[experimental] CaI2O6 (P21/c, at 589 nm, greatest principal value): refractive index = 1.9
[experimental] MnCl2(H2O)2 (C2/m, at 589 nm, middle principal value): refractive index = 1.6
[experimental] ZnTe (F-43m, film): refractive index = 2.7
[experimental] KI (Fm-3m, at 1770 nm, 311 K): refractive index = 1.6